How wide is the gap in ZnGeN2? It's 3.3 eV. Cu2ZnSn0.5Si0.5S4 has a 1.7 eV gap.